Table 2. Band gap of some solids
Material	E_g (eV)
Sr2GeSe4	2.0
SrGeO3 (Pm-3m)	2.7
Ba0.6Sr0.4TiO3	3.1
SrPd2Sb2	0
tristrontium magnesium disilicate (Sr3MgSi2O8)	5.96
SrHgSnS4	2.72